Another example is gallium(III) sulfide (Ga₂S₃), with a band gap of approximately 2.84 eV. SrCuSF is known to have a band gap of approximately 3.1 eV. In2FeS3.6Se0.4 is a semiconductor whose band gap is 1.33 eV. RbBiS₂ is characterized by a band gap of around 1.36 eV. Cu0.68Ga0.64Ge0.35S2 exhibits a band gap of about 2.3 eV. Another example is thallium indium sulfide, with a band gap of about 2.2 eV.